The accepted value for the band gap of KSb5S8 is around 1.82 eV. Palladium diantimonide (PdSb2) has no band gap: it is a metal. How wide is the band gap in calcium pyroantimonate? It's approximately 4.02 eV. FeSb2Te has a 0.27 eV band gap. Rubidium antimonide (Rb3Sb) is a semiconductor whose band gap is 1.0 eV. It takes 0.55 eV to lift an electron across the band gap of In0.14Ga0.86Sb.